LiRh
Band-gap energy: 0 eV

LiMo6S8
Band-gap energy: 0 eV

Li2BaSnS4
Band-gap energy: 3.07 eV

LiInS2
Band-gap energy: 3.57 eV

Li2BaSnSe4
Band-gap energy: 2.18 eV

Li2CuMo2O8
Band-gap energy: 1.54 eV

Li4WO5
Band-gap energy: 4.0 eV

Li4GeS4
Band-gap energy: 4.13 eV

LiTaO3
Band-gap energy: 4.7 eV

LiCdP
Band-gap energy: 1.3 eV